Band gap
- neodymium orthoferrite: 2.06 eV
- FeC₂(SN)₂: 3.2 eV
- FePSe₃: 1.3 eV
- barium iron arsenide (BaFe₂As₂): 0 eV
- iron tetraphosphide: 0.32 eV
- lead hexaferrite: 2.3 eV